[lab-measured] LaBi (Fm-3m, powder, rock salt (B1)): B' from Birch-Murnaghan fit, reference pressure 0: value = 5 1